## PtTe2 (P-3m1, monolayer, 1T monolayer, scanning tunneling spectroscopy)
Measured results
band gap: 0.51 eV

## Yb(MgBi)2 (P-3m1, powder, thermal gap from Arrhenius fit of intrinsic resistivity (fit range above room temperature))
Measured results
band gap: 0.2 eV

## SrTi0.8Zr0.2O3 (Pm-3m, UV-visible absorption onset)
Measured results
band gap: 3.19 eV

## GaSe (P63/mmc, film, 3 layers, scanning tunnelling spectroscopy, 77 K)
Measured results
band gap: 2.3 eV

## InSe (R3m, layered, scanning tunnelling spectroscopy)
Measured results
band gap: 1.3 eV

## GaP (P63mc, nanostructure, photoluminescence excitation, 10 K)
Measured results
band gap: 2.19 eV

## MgMoO4 (C2/m, optical absorption edge)
Measured results
band gap: 4.97 eV

## GaSe (P-6m2, spectroscopic ellipsometry)
Measured results
band gap: 1.91 eV

## MnPSe3 (R-3)
Measured results
band gap: 2.5 eV

## In3GaAs4 (F-43m, photoluminescence, 13 K)
Measured results
band gap: 0.57 eV

## NaInO2 (R-3m, powder, diffuse reflectance)
Measured results
band gap: 3.85 eV

## CdSe (P63mc, film, hexagonal (wurtzite), UV-Vis absorption)
Measured results
band gap: 1.76 eV